| Crystal | $E_g$ (eV) |
|---|---|
| SnS1.76Se0.24 | 1.95 |
| Ag0.5In0.5ZnS2 | 1.95 |